Table 7. Band gap of some solids
Material	$E_g$ (eV)
lanthanum(III) hydride	1.87
Si6O3H6	2.6
C18H42Bi2I9N3	2.02
Mn3As2H26S8N10	2.46